For Nb3Be2, the forbidden gap is zero.

$E_g$(cerium niobate (CeNbO4)) = 3.25 eV.